Eg(barium metaborate) = 6.2 eV.

Manganese orthotellurate's band gap is 2.6 eV.

Potassium triniobate (KNb3O8) exhibits a band gap of 3.7 eV.

How wide is the band gap in Ba2Cd(BO2)6? It's 4.59 eV.

Lanthanum dititanate has a 3.8 eV band gap.

What is the band gap of Ba2Sb2O2S3? It is 2.78 eV.